For ZnDy₂S₄, the bandgap is 3.1 eV. SnBi₂S₄ is known to have a bandgap of approximately 0.54 eV. Li₄CdGe₂S₇ is characterized by a bandgap of approximately 3.6 eV. What is the bandgap of Zn₃In₂S₆? It is about 2.81 eV. CaS is a wide-gap material. Its bandgap is about 4.4 eV. BPS₄ possesses a bandgap of 3.3 eV.